Table 5. Band-gap energy of some solids
Material	Eg (eV)
Sr₂MoO₄	0
SrOs₄As₁₂	0